Going from BaAu₂S₂ to BaO, the band gap rises from 2.49 eV to 4.0 eV.